Ba2YNbO6 (E_g = 3.8 eV) is a wide-gap material. The band gap of LaCoAsO is 0 eV, as it is metallic. For LiIO3, E_g = 4.37 eV. The valence and conduction bands of Ba3Sc1.5In0.5O5Cu2S2 are separated by around 2.8 eV. For Na2La2Ti3O10, E_g = 3.5 eV. What is the band gap of Ag2MoO4? It is about 3.38 eV. VAl(TeO4)2's band gap is 2.9 eV. The accepted value for the band gap of CaFe2O4 is 1.9 eV. Sr2YTaO6 has a band gap of 4.7 eV. The band gap in Ba3(VO4)2 amounts to 3.8 eV.